Another example is CuAlBrCl₃, with a forbidden gap of around 4.39 eV.

The accepted value for the forbidden gap of CuInTe₂ is around 0.95 eV.

CuAlBr₃Cl is characterized by a forbidden gap of 4.39 eV.

Take the forbidden gap of CuNbN₂ to be about 1.3 eV.